AgGaGe2Se6
Forbidden gap: 2.15 eV

InSbSe3
Forbidden gap: 1.1 eV

NbSe3
Forbidden gap: 0 eV

Bi2Te2.1Se0.9
Forbidden gap: 0.33 eV

Na2In2GeSe6
Forbidden gap: 2.47 eV

HfS1.66Se0.34
Forbidden gap: 1.73 eV

Hf3SeS5
Forbidden gap: 1.73 eV

Cu3SbSe4
Forbidden gap: 0.31 eV

CsAgPSe3
Forbidden gap: 2.55 eV

Tl4SiSe4
Forbidden gap: 1.7 eV